The accepted value for the band gap of CsLi0.2W1.8O6 is approximately 3.5 eV.

For CsMg0.25W1.75O6, the band gap is about 3.5 eV.